The bandgap of PrRu₄As₁₂ is 0 eV, as it is metallic. GeAs₂ is known to have a bandgap of approximately 1.06 eV. How wide is the bandgap in As0.7P0.3? It's approximately 0.28 eV. The accepted value for the bandgap of Ga0.832In0.168As0.134Sb0.866 is around 0.56 eV. ZnGeAs₂'s bandgap is about 1.15 eV. How wide is the bandgap in KTiAsO₅? It's approximately 3.29 eV.